HoNiSb and HoMnO3 have gaps of 0.15 and 1.35 eV, respectively.